| formula | value [cm-1], lab-measured |
|---|---|
| FeGe (P6/mmm): Splitting of the E2g Raman mode of the Ge honeycomb layer of FeGe (twofold degenerate in the hexagonal paramagnet) into modes at 160 and 162 cm-1 in the A-type antiferromagnetic state at room temperature | 2 |
| ZrN (Fm-3m): Frequency of the lower (transverse) acoustic peak in the density-of-states-like Raman spectrum of ZrN compressed to 27 GPa, up from 179 cm-1 at 0.2 GPa (no pressure medium) | 196 |
| CaIrO3 (Cmcm, polycrystal): Frequency of the highest of the five main Raman modes with 50% of the Ir replaced by Rh, down from 712 cm-1 in undoped CaIrO3 | 648 |
| MoSe2 (P63/mmc, nanostructure, 4 layers, 4 K): Shift of the A1g Raman mode at 4 K, Cl-doped minus undoped (negative = softer), in 3-5 layer MoSe2 implanted with 5e12 Cl/cm2 and annealed; attributed to coupling with the donated electrons | -0.05 |
| SrO (Fm-3m): Energy of the A excitation band (6s2 1S0 to 6s6p 3P1) of dilute Bi3+ in SrO, a dopant transition below the host's absorption edge | 27260 |
| HgTe (F-43m, 300 K): Frequency (not a shift) of the strongest component of the HgTe-like TO phonon band in Hg1-xCdxTe with x = 0.06, at 300 K | 123.2 |
| GaCuS2 (I-42d): Photon energy of the sharp 4T1 to 6A1 crystal-field luminescence line of tetrahedral Fe3+ in iron-doped CuGaS2 (an internal d-d transition of the dopant, not a band gap) | 4942 |
| Si (Fd-3m, diamond cubic): phonon deformation potential p/(2 omega0): shift of singly-degenerate optical mode per unit [100] uniaxial strain | -481 |